Measured properties

Q: What unit cell has been measured for CsZr6MnI14 (Cmce)?
A: a = 16.088 Å, b = 14.409 Å, c = 13.14 Å, 34.61 Å³ per atom.

Q: What unit cell has been measured for TbMg (Pm-3m)?
A: a = 3.778 Å, 26.96 Å³ per atom.

Task: give the experimental result for TaB2 (P6/mmm).
Answer: unit cell a = 3.06 Å, c = 3.293 Å, 8.90 Å³ per atom

Task: give the experimental result for C6H14O9 (C2/c, 100 K).
Answer: unit cell 8.22 Å³ per atom